GeNb2 has a band gap of 0 eV. It is a metal.

What is the band gap of Al3Nb? It has none, as it is a metal.

Nb2P5 has no band gap: it is a metal.

NbB is a metal, with no band gap.

For Nb4N3, the band gap is zero.

Consider NbO2, which has a band gap of about 0.88 eV.

Hg2Nb2O7 is a semiconductor whose band gap is approximately 1.8 eV.

Nb4NiSi is metallic, so its band gap is 0 eV.

Going from Sr2CrNbO6 to DyNbO4, the band gap rises from 2.36 eV to 4.93 eV.